Values from experiment

- Al3Pd2 (P-3m1, 773 K): Solubility limit of Au in Al3Pd2 at 500 °C, in atomic percent of all atoms, from the Au-Al-Pd isothermal section: value (experimental) 6 at% Au